YN is known to have a band gap of approximately 1.5 eV. YPtSb is characterized by a band gap of about 0.16 eV. YPtIn is a metal, with no band gap. YS is a metallic conductor, and has no band gap.